The conduction band of RbAu(IO3)4 lies 2.5 eV above its valence band. The band gap in BaAu2S2 amounts to about 2.49 eV. AuPb2 is a metal, with no band gap. EuAu5 has a band gap of 0 eV. It is a metal. With a band gap of approximately 0.07 eV, Ce3Sb4Au3 is a narrow-gap material. LaIn4Au2 is a metallic conductor, and has no band gap.